Values from experiment

## GaSe (R3m): Frequency of the rigid-layer (interlayer shear) E'(2) phonon in ε-polytype GaSe with 0.67 mass% Te (about 0.78% of the Se replaced), down from 0.584 THz undoped
Measured results
value: 0.577 THz

## Bi2Te2S (R-3m, 295 K): Approximate position of the lower of two infrared phonon peaks in the room-temperature reflectance of Bi1.08Sn0.02Sb0.9Te2S (Bi2Te2S with 45% of the Bi replaced by Sb and 1% by Sn); the frequency itself, not a shift
Measured results
value: 1.9 THz